How wide is the bandgap in Ti3N4? It's around 0.93 eV. The bandgap is 1.8 eV in SrNbO2N, against 1.75 eV in Zr2.86N3.52O0.48. What is the bandgap of Mg3N2? It is around 2.8 eV. The bandgap of CaSnN2 is about 2.3 eV. Take the bandgap of InN to be 0.7 eV.